The gap is 3.22 eV in LaNb3O9, against 1.2 eV in LaWN3. The gap of La0.75Y0.25 is 0 eV, as it is metallic. LaC2 is metallic, so its gap is 0 eV.